What is the band gap of bismuth oxybromide? It is about 2.75 eV. The conduction band of Ba2As1.25Bi0.75Se5 lies 1.37 eV above its valence band. Ba2LaBiO6 is a semiconductor with a band gap of about 1.6 eV. BiRh is metallic, so its band gap is 0 eV.